Energy gap
- YbGa5Co: 0 eV
- Lu0.5Yb0.5VO4: 3.66 eV
- ytterbium (Yb): 0 eV
- MgYb2S4: 2.5 eV
- ytterbium hexaboride: 0.3 eV
- YbPd: 0 eV
- Zn5In2S8: 2.84 eV
- UCo2Zn20: 0 eV
- ZnCdSe2: 2.1 eV
- KZn2BO3Cl2: 6.39 eV